The conduction band of CsZnGdTe3 lies about 2.12 eV above its valence band.

Gd4Sb3 is a metallic conductor, and has no band gap.

Gadolinium sesquisulfide has a band gap of 2.55 eV.

The band gap of Gd2MoO6 (3.28 eV) is narrower than that of gadolinium orthosilicate (Gd2SiO5) (5.95 eV).

What is the band gap of gadolinium (Gd)? It has none, as it is a metal.

Gadolinium ferrite (GdFeO3) has a 2.21 eV band gap.

The band gap in gadolinium copper oxide amounts to 1.41 eV.

It takes 1.2 eV to lift an electron across the band gap of gadolinium manganite (GdMnO3).

With a band gap of approximately 1.46 eV, Gd4O4Se3 is a semiconductor.